| Compound | Band gap (eV) |
|---|---|
| BaRu4Sb12 | 0 |
| BaAl2B2O7 | 6.19 |